Measured properties

Q: What unit cell has been measured for Sr2MnWO6 (P21/c, powder, 295 K)?
A: a = 5.676 Å.

Q: What unit cell has been measured for LuYbV2O8 (I41/amd)?
A: a = 7.035 Å, c = 6.241 Å.

Q: What unit cell has been measured for VPO4 (Cmcm)?
A: a = 5.232 Å, b = 7.774 Å, c = 6.285 Å, 10.65 Å³ per atom.

Task: give the experimental result for C14H24F4N4Ti (P-1, 203 K).
Answer: unit cell 8.88 Å³ per atom